The band gap is 0 eV for YCu2, 0.88 eV for Li3CuO3, 0 eV for UCu2Sn, 1.2 eV for Cu3BiS3, 2.25 eV for NaCu2O2 and 2.3 eV for BaCuTeF.